Bi4ClI3O4
Forbidden gap: 1.81 eV

Tl4PbI6
Forbidden gap: 2.35 eV

AsI3
Forbidden gap: 2.08 eV

Sn(IO3)4
Forbidden gap: 3.96 eV